What is the gap of Ni? It has none, as it is a metal.

LuNiAl is a metal, with no gap.

Ni3Sn is a metal ($E_g$ = 0 eV).

NiMn is a metallic conductor, and has no gap.